Laboratory data

Ti5CN4 (Fm-3m, 298 K) | experimental | Poisson's ratio 0.212
GaN (P63mc) | experimental | Poisson's ratio 0.255
Ba0.42Ni4Sb8.2Sn3.8 (Im-3, 98% dense, 295 K) | experimental | Poisson's ratio 0.262
NbCr2 (Fd-3m) | experimental | Poisson's ratio 0.32
NbV (Im-3m) | experimental | Poisson's ratio 0.381
Ti1.015Mo3.93C0.055 (Im-3m, 295 K) | experimental | Poisson's ratio 0.327
Ti3Zr2C3N2 (Fm-3m) | experimental | Poisson's ratio 0.2
YS (Fm-3m) | experimental | Poisson's ratio 0.284